Consider ZnMn2O4, which has a band gap of 1.7 eV. Going from FeNb2O6 to LaTa3O9, the band gap rises from 2.08 eV to 3.87 eV. Li2W2O7 is a wide-gap material. Its band gap is about 4.03 eV. The accepted value for the band gap of K0.5Bi0.5TiO3 is around 3.01 eV. Take the band gap of Li0.031Ni0.969O to be approximately 3.84 eV. What is the band gap of LaFe0.5Mo0.5O3? It is around 2.03 eV. The band gap in CuNbO3 (monoclinic) amounts to about 2.0 eV. HoFeO3 is known to have a band gap of 2.07 eV. What is the band gap of La2TeO6? It is approximately 4.3 eV.